Values from experiment

| composition | value [GPa/K], measured |
|---|---|
| CaMg(CO3)2 (R-3, powder): Temperature derivative of the isothermal bulk modulus, dK/dT (uncertainty 0.004), from a pressure-volume-temperature fit up to about 7 GPa and 1073 K. It equals K squared times the pressure derivative of the volume thermal expansion coefficient, so the negative sign means that thermal expansion falls as pressure rises | -0.025 |